Experimental results

Task: give the experimental result for Na5Al3F14 (P4/mnc).
Answer: Vickers hardness 1.6 GPa

Q: What Vickers hardness has been measured for FeSbS (P21/c, load 0.98 N)?
A: 5.6 GPa.

Task: give the experimental result for FeZn10 (P63/mmc).
Answer: Vickers hardness 3.5 GPa

Q: What Vickers hardness has been measured for Bi0.3Sb1.7Te3 (R-3m, 99.75% dense, load 49.03 N)?
A: 0.82 GPa.